Some typical values of the band gap are 0.12 eV for GaNb4Se8, 2.46 eV for Fe1.4Ga0.6O3, 4.2 eV for CaGa2S4 and 3.57 eV for LiGaSe2.